Laboratory data

## GdSn2 (Cmcm, polycrystal)
Lab-measured results
unit cell: a = 4.431 Å, b = 16.408 Å, c = 4.325 Å

## NiP2H20N2O12F2 (P21/c, 293 K)
Lab-measured results
unit cell: 8.83 Å³ per atom

## Co2Si (Pnma, powder)
Lab-measured results
unit cell: a = 4.906 Å, b = 3.729 Å, c = 7.09 Å

## Cr3NiB6 (Cmcm)
Lab-measured results
unit cell: a = 3.034 Å, b = 18.11 Å, c = 2.956 Å

## Na4SnSe4 (P-421c, 296 K)
Lab-measured results
unit cell: c = 7.266 Å

## Mg2TiO4 (P4322, powder)
Lab-measured results
unit cell: a = 5.975 Å, c = 8.414 Å

## Ti3Sb (I4/mcm)
Lab-measured results
unit cell: a = 10.465 Å, c = 5.264 Å

## Co6PbC22O22 (P-1, 296 K)
Lab-measured results
unit cell: 15.94 Å³ per atom

## CaMn7O12 (R-3)
Lab-measured results
unit cell: a = 10.441 Å, c = 6.343 Å, 9.98 Å³ per atom

## C14H12NO2S2 (P-1, 296 K)
Lab-measured results
unit cell: 10.78 Å³ per atom

## LiH10C6IN2O2 (C2/c, 293 K)
Lab-measured results
unit cell: 12.09 Å³ per atom

## Ga2P3H11O13 (P21, 293 K)
Lab-measured results
unit cell: 10.00 Å³ per atom

## Be2.91Li0.09Al1.94Fe0.06Na0.01Si6O18 (P6/mcc, 294 K)
Lab-measured results
unit cell: a = 9.212 Å, c = 9.195 Å

## CsGe (P-43n, 296 K)
Lab-measured results
unit cell: a = 13.654 Å, 39.77 Å³ per atom

## HoCo0.25Ni0.75C2 (Amm2, 295 K)
Lab-measured results
unit cell: a = 3.529 Å, b = 4.505 Å, c = 6.034 Å

## RbVO3 (Pbcm)
Lab-measured results
unit cell: a = 5.261 Å, b = 11.425 Å, c = 5.715 Å, 17.18 Å³ per atom

## CePt1.26Al4Si1.74 (P4/mmm, 295 K)
Lab-measured results
unit cell: a = 4.271 Å, c = 8.06 Å

## Pb3O2Cl1.03Br0.97 (Pnma)
Lab-measured results
unit cell: a = 11.922 Å, b = 5.835 Å, c = 9.701 Å

## SmMn2Ge1.2Si0.8 (I4/mmm)
Lab-measured results
unit cell: a = 4.016 Å, c = 10.727 Å

## TbNb6Sn6 (P6/mmm, 293 K)
Lab-measured results
unit cell: a = 5.765 Å, c = 9.539 Å, 21.12 Å³ per atom

## TbAgZnP2 (P-3m1)
Lab-measured results
unit cell: a = 4.105 Å, c = 6.661 Å

## Bi6Cl7 (Pnnm)
Lab-measured results
unit cell: a = 14.992 Å, b = 23.067 Å, c = 8.772 Å, 29.17 Å³ per atom

## CaSiH2O4 (Fdd2)
Lab-measured results
unit cell: a = 11.119 Å, b = 19.776 Å, c = 5.99 Å, 10.29 Å³ per atom

## Ca4Al6O13 (I-43m, powder)
Lab-measured results
unit cell: a = 8.821 Å

## Zr3Fe (Cmcm)
Lab-measured results
unit cell: a = 3.321 Å, b = 10.966 Å, c = 8.825 Å, 20.09 Å³ per atom

## Mn(BiTe2)2 (R-3m)
Lab-measured results
unit cell: a = 4.331 Å, c = 40.915 Å

## PtBi1.35Sb0.57 (Pa-3)
Lab-measured results
unit cell: a = 6.625 Å

## InCuMo2O8 (C2/c)
Lab-measured results
unit cell: 11.46 Å³ per atom

## ScF3 (Pm-3m, powder, cubic ReO3-type)
Lab-measured results
unit cell: a = 4.011 Å

## Eu2Mo3H2Se2O17 (P21/m, 293 K)
Lab-measured results
unit cell: 13.35 Å³ per atom

## C23H22N3O (P-1, 100 K)
Lab-measured results
unit cell: 9.35 Å³ per atom

## C9H10N2O2 (P1, 100 K)
Lab-measured results
unit cell: 9.30 Å³ per atom